Table 2. Energy gap of some solids
Material	Eg (eV)
Cs3(Sb0.43Bi0.57)2Br9	2.11
Y4GaSbS9	2.06
Bi0.6Sb1.4Te3	0.18
zinc monoantimonide	0.56
AgSbO3 (ilmenite)	2.4
Ca5In2Sb6	0.64
BaOs4Sb12	0
antimony telluroiodide (SbTeI)	1.28
PdSbTe	0
GaAs0.2Sb0.8	0.68